Holmium orthovanadate (HoVO4) possesses a bandgap of 3.79 eV. What is the bandgap of Lu2NiMnO6? It is 1.56 eV. How wide is the bandgap in manganous oxide? It's around 3.6 eV. The conduction band of LuRhO3 lies around 2.2 eV above its valence band. Li4WO5 exhibits a bandgap of around 4.0 eV. Gadolinium ferrite (GdFeO3) has a 2.21 eV bandgap.